Te
Band gap: 0.33 eV

Hg₂GeTe₄
Band gap: 0.4 eV

Bi0.3Sb1.7Te3
Band gap: 0.2 eV

TaTe₂
Band gap: 0 eV

RuTe₂
Band gap: 0.25 eV

UTeO
Band gap: 0 eV